Experimental results

composition, source, value [at.% Ga]
"Co (Fm-3m): Ga content at which the measured curve of lattice parameter against composition changes slope, in melt-quenched fcc Co-Ga solid solutions (single phase up to 18.2 at.% Ga)", measured, 13.2